Ytterbium(II) telluride has a band gap of approximately 1.8 eV.

Bismuth telluride chloride (BiTeCl) has a band gap of 0.7 eV.